| Material | $E_g$ (eV) |
|---|---|
| NaH4C3N3O4 | 5.06 |
| NaF | 11.5 |
| Na2MnGe2Se6 | 1.93 |
| NaBi3O4Cl2 | 3.04 |